Experimental results

| compound | hole mobility [cm²/(V s)], lab-measured |
|---|---|
| Bi(SbTe2)3 (R-3m, 1.3e+19 carriers per cm³, Hall, 295 K) | 389.6 |